Experimental results

## Ti4Fe2O (Fd-3m)
Lab-measured results
unit cell: a = 11.282 Å, 12.82 Å³ per atom

## NiP2 (Pa-3, powder, cubic pyrite type)
Lab-measured results
unit cell: a = 5.469 Å

## NaClO4 (Cmcm)
Lab-measured results
unit cell: a = 7.085 Å, b = 6.526 Å, c = 7.048 Å, 13.58 Å³ per atom

## BaSnS2 (P21/c, powder, monoclinic, P21/c setting)
Lab-measured results
unit cell: a = 6.092 Å, b = 12.162 Å, c = 6.246 Å

## K3BP2 (C2/c)
Lab-measured results
unit cell: 29.20 Å³ per atom

## CaSeO4 (Cmce)
Lab-measured results
unit cell: a = 7.192 Å, b = 14.404 Å, c = 6.398 Å

## Sr2ScFePO3 (P4/nmm)
Lab-measured results
unit cell: c = 15.543 Å

## K4BaU3O12 (Im-3m)
Lab-measured results
unit cell: a = 8.723 Å, 16.59 Å³ per atom

## Ba2MoO5 (Pnma, powder, 296 K)
Lab-measured results
unit cell: a = 7.411 Å, b = 5.762 Å, c = 11.388 Å

## YbH2 (Pnma)
Lab-measured results
unit cell: a = 5.871 Å, b = 3.561 Å, c = 6.763 Å, 11.78 Å³ per atom

## YbC6 (P63/mmc, powder)
Lab-measured results
unit cell: a = 4.32 Å, c = 9.207 Å

## Cs2CdI4 (P21/m, 295 K)
Lab-measured results
unit cell: 48.66 Å³ per atom

## GdScGe (I4/mmm, powder)
Lab-measured results
unit cell: a = 4.256 Å, c = 15.524 Å

## Cd2V2O7 (C2/m, powder)
Lab-measured results
unit cell: a = 7.079 Å, c = 4.976 Å

## C3H7O5N (P21/c, 295 K)
Lab-measured results
unit cell: 8.75 Å³ per atom

## Sr3P4 (Fdd2)
Lab-measured results
unit cell: a = 14.3 Å, b = 17.372 Å, c = 5.839 Å

## Cu2Te2Cl1.5Br0.5O5 (P-4, 25 K)
Lab-measured results
unit cell: a = 7.639 Å, c = 6.343 Å

## Al4SiC4 (P63mc, powder, hexagonal, Al/Si disordered on 2a sites, 300 K)
Lab-measured results
unit cell: a = 3.275 Å, c = 21.708 Å

## Ce4Se3O4 (Amm2, 293 K)
Lab-measured results
unit cell: a = 8.514 Å, b = 4.048 Å, c = 12.968 Å, 20.32 Å³ per atom

## Ti0.9333Al0.0667 (P63/mmc)
Lab-measured results
unit cell: a = 2.935 Å, c = 4.678 Å

## ZrO2 (Fm-3m)
Lab-measured results
unit cell: a = 5.065 Å, 10.83 Å³ per atom

## CaFe2As2 (I4/mmm, tetragonal ThCr2Si2-type, 300 K)
Lab-measured results
unit cell: a = 3.879 Å, c = 11.74 Å

## UNi2Al3 (P6/mmm, powder, 295 K)
Lab-measured results
unit cell: a = 5.219 Å, c = 4.018 Å

## TiSiPt (Pnma, powder)
Lab-measured results
unit cell: a = 6.335 Å, b = 3.801 Å, c = 7.336 Å

## C7H13ClN2O5 (P21/c, 293 K)
Lab-measured results
unit cell: b = 19.552 Å

## Al2O3 (C2/m, powder)
Lab-measured results
unit cell: a = 11.854 Å, b = 2.904 Å, c = 5.622 Å

## Nb3Se12I (P4/mnc)
Lab-measured results
unit cell: a = 9.489 Å, c = 19.13 Å, 26.91 Å³ per atom

## K2SeBr6 (Fm-3m)
Lab-measured results
unit cell: a = 10.363 Å, 30.91 Å³ per atom

## BaAsHO4 (P21, 293 K)
Lab-measured results
unit cell: 14.31 Å³ per atom

## Na3RhN6O12 (R-3m)
Lab-measured results
unit cell: a = 7.96 Å, c = 14.819 Å, 12.32 Å³ per atom

## BaFe2As1.38P0.62 (I4/mmm, 300 K)
Lab-measured results
unit cell: a = 3.93 Å, c = 12.838 Å

## CsCa0.98Tm0.02Cl0.75Br2.25 (Pm-3m)
Lab-measured results
unit cell: a = 5.624 Å